Bandgap
- CeFe4P12: 0.13 eV
- CePt: 0 eV
- CeC2: 0 eV
- CeCuAl3: 0 eV
- CePdAl3: 0 eV
- CePt2Si2: 0 eV